DyCrO₃ is a wide-gap material with a bandgap of approximately 3.28 eV. For Cr₅B₃, the bandgap is zero.